KC2N3 (P21/c) | experimental | unit cell 17.37 Å³ per atom
SrLuCuS3 (Cmcm, polycrystal) | experimental | unit cell a = 3.91 Å, b = 12.942 Å, c = 10.019 Å
Cr3Te4 (C2/m, powder, monoclinic) | experimental | unit cell a = 14.02 Å, b = 3.94 Å, c = 6.87 Å
Ba2TmRuO6 (Fm-3m, powder, 100 K) | experimental | unit cell a = 8.288 Å
HoGeAu (P63mc, 295 K) | experimental | unit cell a = 4.404 Å, c = 7.24 Å
FePH11C2N2O3F3 (P212121, 293 K) | experimental | unit cell a = 6.438 Å, b = 9.528 Å, c = 12.906 Å, 8.61 Å³ per atom
RbHgC3S3N3 (P21/m) | experimental | unit cell 21.70 Å³ per atom
La4Se3O4 (Amm2) | experimental | unit cell c = 13.165 Å
HfAlNi2 (Fm-3m) | experimental | unit cell a = 6.08 Å
Gd3Ga5O12 (Ia-3d) | experimental | unit cell a = 12.383 Å, 11.87 Å³ per atom
Rb5LiSi2NiO8 (C2/c) | experimental | unit cell 17.51 Å³ per atom
ZnF2 (P42/mnm) | experimental | unit cell a = 4.703 Å, c = 3.134 Å, 11.55 Å³ per atom
Ca2TaFeO6 (Pnma) | experimental | unit cell a = 5.542 Å, b = 7.757 Å, c = 5.443 Å
Sc3OsC4 (C2/m, 293 K) | experimental | unit cell 11.52 Å³ per atom
LaO0.5F0.5BiS2 (P4/nmm, powder, tetragonal layered REOBiS2 type, 300 K) | experimental | unit cell a = 4.071 Å, c = 13.485 Å
SbCl5 (P63/mmc) | experimental | unit cell a = 7.49 Å, c = 8.01 Å, 32.43 Å³ per atom
YPd3S4 (Pm-3n, powder, cubic NaPt3O4 type, 300 K) | experimental | unit cell a = 6.642 Å
TbH9C5N2O8 (C2221, 296 K) | experimental | unit cell a = 6.699 Å, b = 18.518 Å, c = 8.493 Å, 10.54 Å³ per atom
C2H2N3 (Fdd2, 173 K) | experimental | unit cell a = 14.014 Å, b = 17.049 Å, c = 4.997 Å, 10.66 Å³ per atom
TiRe (Pm-3m) | experimental | unit cell a = 3.104 Å, 14.95 Å³ per atom
C8H9 (P21/c, 293 K) | experimental | unit cell 9.42 Å³ per atom
FeH12C2N2Cl4 (Pccn, 150 K) | experimental | unit cell a = 7.169 Å, b = 7.169 Å, c = 19.062 Å, 11.66 Å³ per atom
FeSe (P63/mmc, nanostructure) | experimental | unit cell a = 3.65 Å, c = 5.895 Å
Sr2P2S6 (P21/c) | experimental | unit cell a = 6.643 Å, b = 7.557 Å, c = 11.397 Å